Table 1. Gap of some solids
Material	Eg (eV)
YN	1.5
Na0.2K0.8AsSe2	2.07
NaEr(MoO₄)₂	3.69
Na₃In₂P₃	1.27